Ti₃Au is a metal ($E_g$ = 0 eV). Gold (Au) is a metallic conductor, and has no band gap. Cu₃Au is a metal, with no band gap. LaAl₃Au is a metal ($E_g$ = 0 eV).